Reported measurements

GdB3O6 (C2/c) was studied experimentally, and its unit cell equals 9.81 Å³ per atom.
Zn0.9966Sn0.0034O (P63mc, nanostructure) was studied experimentally, and its unit cell equals a = 3.242 Å, c = 5.199 Å.
W18O49 (P2/m) was studied experimentally, and its unit cell equals 13.13 Å³ per atom.
TmAu2 (I4/mmm) was studied experimentally, and its unit cell equals a = 3.644 Å, c = 8.896 Å, 19.69 Å³ per atom.
BiTaO4 (P-1, powder) was studied experimentally, and its unit cell equals c = 7.787 Å.
As measured, Li3CrH12C6O18 (P-1, 296 K) is found to have a unit cell of 10.15 Å³ per atom.
Ti9O17 (P-1) was studied experimentally, and its unit cell equals a = 5.524 Å.
NdReMoO8 (P21/c) was studied experimentally, and its unit cell equals 16.82 Å³ per atom.
As measured, SmPtSn (P-62m, powder) is found to have a unit cell of a = 7.501 Å, c = 4.076 Å.
As measured, Y2CrSbO7 (Fd-3m, powder, pyrochlore, Cr/Sb disordered, 2 K) is found to have a unit cell of a = 10.152 Å.
H8C2SIN (P21/c, 150 K) was studied experimentally, and its unit cell equals 11.91 Å³ per atom.
ScZn12 (I4/mmm) was studied experimentally, and its unit cell equals a = 8.814 Å, c = 5.14 Å, 15.36 Å³ per atom.